As measured, Ba2ZnCu2(SeO)2 (I4/mmm, powder, 295 K) is found to have a unit cell of a = 4.209 Å, c = 19.034 Å.

As measured, FeS (P63/mmc) is found to have a unit cell of a = 3.43 Å, c = 5.79 Å, 14.75 Å³ per atom.

As measured, Er2Mn2O7 (Fd-3m) is found to have a unit cell of a = 9.875 Å.

As measured, Sr2Cu(BO3)2 (Pnma) is found to have a unit cell of a = 7.612 Å.